The band gap of Te₂V₂O₉ is 2.0 eV. It takes 0.2 eV to lift an electron across the band gap of Bi2Te1.6S1.4. The band gap in Cd0.908Zn0.092Te amounts to 1.56 eV. Cd0.2945Hg0.7055Te is a narrow-gap material whose band gap is approximately 0.22 eV. BiTeBr (E_g = 0.62 eV) is a semiconductor. It takes 0.92 eV to lift an electron across the band gap of FeTe₂. PbTe0.55Se0.35S0.1 (E_g = 0.32 eV) is a narrow-gap material. What is the band gap of HfS1.81Te0.19? It is around 0.88 eV. The band gap in Cd0.877Zn0.123Te amounts to around 1.58 eV. What is the band gap of Pb0.8Sn0.2Te? It is 0.2 eV.